Consider Ce2TeO2, which has a bandgap of 2.1 eV. What is the bandgap of CuSeTe? It has none, as it is a metal. The bandgap in Cd0.97Be0.03Te amounts to 1.61 eV. K2Cd3Te4 is a semiconductor. Its bandgap is 2.26 eV.